Table 3. Bandgap of some solids
Material	$E_g$ (eV)
RbH	4.91
TiH2	0
LaFeSiH	0
MgSn(OH)6	4.09